NaYbSe₂ has a gap of around 1.9 eV. Take the gap of LaYbS₃ to be approximately 1.6 eV. Yb(MnSb)₂ is a narrow-gap material with a gap of approximately 0.4 eV. YbPd is metallic, so its gap is 0 eV. It takes approximately 4.9 eV to lift an electron across the gap of Yb₂O₃. YbAs is a metal (E_g = 0 eV).